BPS4 is characterized by a band gap of 3.3 eV.

How wide is the band gap in AgBi(PSe3)2? It's approximately 1.4 eV.

GaP0.2As0.8 (E_g = 1.65 eV) is a semiconductor.

The valence and conduction bands of SiP are separated by around 1.71 eV.